CsNi2Se2
Band gap: 0 eV

CsHgBr3
Band gap: 3.0 eV

CsHgYSe3
Band gap: 2.54 eV

Cs2Nb4O11
Band gap: 3.7 eV